Some typical values of the band-gap energy are 0 eV for InMo3Se3, 2.08 eV for CuGaSSe, 1.28 eV for Y4O4Se2.83, 1.57 eV for Ag2BaGeSe4, 2.18 eV for Li2BaSnSe4 and 0.23 eV for AgFeSe2.